LaOI is a wide-gap material with a band gap of approximately 4.82 eV. Co(IO₃)₂ is a wide-gap material. Its band gap is approximately 3.7 eV. Sc(IO₃)₃ is a wide-gap material whose band gap is around 4.52 eV. For Pb3.0SBr2.6I1.5, the band gap is around 2.33 eV.